| Crystal | Forbidden gap (eV) |
|---|---|
| Bi2InTaO7 | 2.81 |
| Ta2Ge | 0 |
| BaTa2V2O11 | 2.36 |
| RbTaGeS5 | 1.92 |
| KTaO3 (perovskite) | 3.57 |
| Ta2AlC | 0 |